{"formula": "H12Au2C6S3Cl6 (P21/c, 173 K)", "source": "experimental", "unit cell": "14.52 Å³ per atom"}
{"formula": "LuMn6Ge6 (P6/mmm)", "source": "experimental", "unit cell": "a = 5.199 Å, c = 8.117 Å, 14.62 Å³ per atom"}
{"formula": "H3C5SBrN2 (P21/c, 100 K)", "source": "experimental", "unit cell": "13.05 Å³ per atom"}
{"formula": "In2P3S9 (P21/c)", "source": "experimental", "unit cell": "22.39 Å³ per atom"}
{"formula": "BaV2Cu3(HO5)2 (C2/m)", "source": "experimental", "unit cell": "a = 10.271 Å, b = 5.911 Å, c = 7.711 Å"}
{"formula": "Na3Sc2B3O9 (R-3c, 293 K)", "source": "experimental", "unit cell": "a = 8.613 Å, c = 19.897 Å, 12.53 Å³ per atom"}
{"formula": "Mn0.02MoSe2 (P63/mmc, doped, 2H)", "source": "experimental", "unit cell": "c = 12.94 Å"}
{"formula": "H6C5N2O4 (P-1, 293 K)", "source": "experimental", "unit cell": "9.88 Å³ per atom"}